Experimental results

According to lab measurements, HgBi2S4 (C2/m, powder) has a unit cell of a = 14.168 Å, b = 4.053 Å, c = 13.972 Å.
In the laboratory, C5H5ON3 (P21/c, 10 K) shows a unit cell of 9.71 Å³ per atom.
According to lab measurements, Pr2Pt3Si5 (Ibam, powder, U2Co3Si5-type orthorhombic, 300 K) has a unit cell of a = 9.943 Å, b = 11.596 Å, c = 6.05 Å.
In the laboratory, NaBr (Fm-3m, 305 K) shows a unit cell of a = 5.974 Å, 26.65 Å³ per atom.
According to lab measurements, La(FeP)2 (I4/mmm, 295 K) has a unit cell of a = 3.838 Å, c = 11.006 Å.
In the laboratory, NiWO4 (P2/c, powder, monoclinic wolframite, 300 K) shows a unit cell of a = 4.599 Å, b = 5.664 Å.
In the laboratory, Er2Mn2O7 (Fd-3m) shows a unit cell of a = 9.888 Å.
According to lab measurements, SmAu3Al7 (R-3c, 295 K) has a unit cell of a = 8.056 Å.
In the laboratory, Yb2Ru2O7 (Fd-3m) shows a unit cell of a = 10.075 Å.
According to lab measurements, FePH9C2N2O4F (P21/c, 293 K) has a unit cell of 8.29 Å³ per atom.
According to lab measurements, Na3CrF6 (P21/c) has a unit cell of a = 5.46 Å, b = 5.68 Å.
According to lab measurements, Cd0.996Mn0.004GeAs2 (I-42d) has a unit cell of a = 5.942 Å, c = 11.221 Å.
According to lab measurements, Ba3MnNb2O9 (P-3m1) has a unit cell of a = 5.812 Å, c = 7.144 Å, 13.93 Å³ per atom.
According to lab measurements, Na2MnSn2C6N12 (P-31m, 298 K) has a unit cell of a = 5.959 Å, c = 9.66 Å, 12.91 Å³ per atom.
According to lab measurements, CsAgO (I-4m2) has a unit cell of a = 10.243 Å, c = 6.168 Å, 26.96 Å³ per atom.
In the laboratory, LaNb2CoClO7 (P4/mmm, powder, 295 K) shows a unit cell of a = 3.908 Å, c = 11.63 Å.
According to lab measurements, Hg12SbBrCl2O6 (P3) has a unit cell of a = 13.56 Å, c = 10.004 Å, 24.14 Å³ per atom.
According to lab measurements, LiAlSi2O6 (C2/c, powder, 295 K) has a unit cell of a = 9.474 Å, b = 8.39 Å, c = 5.219 Å.
In the laboratory, Na5SiAs3 (P21/c) shows a unit cell of 23.03 Å³ per atom.
According to lab measurements, TiAu2 (I4/mmm) has a unit cell of a = 3.43 Å, c = 8.538 Å, 16.74 Å³ per atom.
According to lab measurements, Na1.95Ca1.05CdSb2 (Pmc21, 170 K) has a unit cell of a = 4.672 Å.
In the laboratory, Cu3Pd (P4/mmm) shows a unit cell of a = 3.697 Å, c = 3.659 Å, 12.50 Å³ per atom.
According to lab measurements, Pb0.525Sr0.475Zr0.475Ti0.525O3 (Pm-3m) has a unit cell of a = 4.015 Å.
In the laboratory, ErH14C4ClO9 (C2/c, 293 K) shows a unit cell of 9.67 Å³ per atom.
In the laboratory, C6H6O5 (P-1, 293 K) shows a unit cell of 9.14 Å³ per atom.
According to lab measurements, Na2UBr6 (P-3m1) has a unit cell of a = 12.437 Å, c = 6.665 Å, 33.07 Å³ per atom.
According to lab measurements, GeBi2Te4 (R-3m, 295 K) has a unit cell of a = 4.326 Å, c = 41.336 Å.
In the laboratory, Ba3Sr(SnO3)4 (Pm-3m) shows a unit cell of a = 4.098 Å.
According to lab measurements, AuBr3 (P21/c) has a unit cell of 30.66 Å³ per atom.
In the laboratory, YbRhSn (P-62m) shows a unit cell of a = 7.532 Å, c = 3.665 Å.
According to lab measurements, C5H9O2 (P-1, 90 K) has a unit cell of 8.50 Å³ per atom.
According to lab measurements, LiNb3Bi4O14 (C2/c, 293 K) has a unit cell of 13.56 Å³ per atom.